Sn(IO3)4 has a 3.96 eV gap. The gap of Li2WO4 is around 4.1 eV.